The valence and conduction bands of TmNiSb are separated by around 0.26 eV.

PdSbSe is a metal, with no bandgap.

SrPt2Sb2 has a bandgap of 0 eV. It is a metal.

The bandgap of V3Sb is 0 eV, as it is metallic.

For La2CuSbS5, the bandgap is 2.06 eV.

It takes 1.56 eV to lift an electron across the bandgap of thallium antimony sulfide.